Co0.6Zn0.4Fe2O4's bandgap is 1.32 eV.

Consider Co(SbO3)2, which has a bandgap of approximately 1.82 eV.

For calcium iridate (CaIrO3), E_g = 0.34 eV.

For gallium orthotantalate, E_g = 4.61 eV.

Ca2FeClO3 is characterized by a bandgap of 2.19 eV.

For europia, the bandgap is 4.3 eV.